Values from experiment

| composition | unit cell, lab-measured |
|---|---|
| Ti2N (P42/mnm) | a = 4.95 Å, c = 3.03 Å, 12.4 Å³ per atom |
| Mn4Nb7Ge8 (Pnma) | a = 13.81 Å, b = 5.2 Å, c = 16.58 Å, 15.7 Å³ per atom |
| DyNiGe (Pnma, 293 K) | c = 7.28 Å |
| Ag2P2PbO7 (P-1) | 14.2 Å³ per atom |